Gap
- Cu6PS5Br: 2.2 eV
- copper(II) metaborate (CuB2O4): 4.0 eV
- Rb3Cu8S6: 0 eV
- copper disulfide (CuS2): 0 eV
- Cu2OSeO3: 2.5 eV
- CuAlBr3Cl: 4.39 eV
- Cu3SbSe4: 0.31 eV
- copper tungsten sulfide (Cu2WS4): 2.1 eV
- copper niobate (CuNb2O6): 1.9 eV
- KZrCuSe3: 0.9 eV